CeVO4 is a semiconductor with a band gap of 1.8 eV. Take the band gap of Ce4Si3S12 to be around 2.38 eV. CeAl3 has a band gap of 0 eV. It is a metal. The band gap of CeCoIn5 is 0 eV, as it is metallic. CeFe2Al10 possesses a band gap of 0.06 eV. What is the band gap of CeIr3? It has none, as it is a metal. The band gap of CeIrIn5 is 0 eV, as it is metallic. CeNi2Ge2 is a metal, with no band gap. CeCrB4 is a metal, with no band gap. CeIr2 has no band gap: it is a metal.